Values from experiment

formula	value (measured) [muB per Fe]
LiFeP2O7 (P21, 5 K): Net spontaneous (weak ferromagnetic) moment per Fe along b at 5 K, from slight canting of the antiferromagnetically ordered spins; not the ordered moment of an Fe atom	0.024